FeCo
Band gap: 0 eV

iron(II) sulfide
Band gap: 0.1 eV

Fe0.17ZrSe2
Band gap: 0.43 eV

BaFe2S3
Band gap: 0.16 eV

iron oxychloride (FeOCl)
Band gap: 1.9 eV

BaZr0.96Fe0.04O3
Band gap: 3.4 eV